Experimental results

K2AlH2OF5 (Cmcm) | measured | unit cell a = 9.2 Å, b = 8.12 Å, c = 7.49 Å, 12.7 Å³ per atom
LaFeO3 (Pnma, powder) | measured | unit cell a = 5.56 Å, b = 7.84 Å, c = 5.54 Å
ZrSO (P213, 295 K) | measured | unit cell a = 5.7 Å
La1.7Ca0.3Ni0.8Cu0.2O4 (I4/mmm, tetragonal K2NiF4-type, 298 K) | measured | unit cell a = 3.82 Å, c = 12.68 Å
C8H7NO5 (P-1, 298 K) | measured | unit cell 10.3 Å³ per atom
CsIO3 (R3m, 296 K) | measured | unit cell a = 6.61 Å, c = 8.09 Å, 20.4 Å³ per atom
LaGa3Pd2 (P6/mmm) | measured | unit cell a = 5.44 Å, c = 4.28 Å, 18.3 Å³ per atom
C6H4N3I (P21/c, 120 K) | measured | unit cell 12.1 Å³ per atom
RbAmCO5 (P63/mmc) | measured | unit cell a = 5.12 Å, c = 10.46 Å
In0.96Pd1.9Cu1.14 (I4/mmm) | measured | unit cell a = 4.08 Å, c = 7.22 Å
CeNi5Sn (P63/mmc) | measured | unit cell c = 19.7 Å
Zn4B6O13 (I-43m, 20 K) | measured | unit cell a = 7.47 Å, 9.1 Å³ per atom